The band gap of Eu(CdP)2 (1.23 eV) is narrower than that of K2EuGeSe5 (1.84 eV). EuRhIn has a band gap of 0 eV. It is a metal. Ga0.999Eu0.001N exhibits a band gap of approximately 3.39 eV.